- WC (P-6m2, (10-10) face): Energy needed to cleave a bulk WC single crystal along a {10-10} prismatic plane (not (11-20)), per unit crack area, +/- 0.36 J/m^2. Positive is a cost. It makes two bare surfaces, so it is twice their mean surface energy, in the thick-crystal limit: value (measured) 7.04 J/m^2